Cobalt(II) chromite is known to have a band gap of around 2.5 eV. Another example is La2CrO6, with a band gap of 2.39 eV.